Experimental results

compound, source, value [J/m2]
"ZnO (P63mc, nanostructure): Surface energy (the absolute value, not a change) of the anhydrous surface of wurtzite ZnO with 12% of Zn replaced by Co, averaged over nanoparticle faces, +/- 0.30 J/m2; reported as very close to that of undoped ZnO", measured, 2.33
"GaAs (F-43m, (110) face): Surface energy of the bare GaAs (110) cleavage face of a thick crystal: the energy cost per unit area of one newly made surface, positive meaning that making the surface costs energy", measured, 0.86
"SnO2 (P42/mnm, nanostructure): Surface enthalpy of the anhydrous (bare) surface, averaged over the faces that nanoparticles expose and not for a single face; positive is the excess over the bulk per unit area", measured, 1.72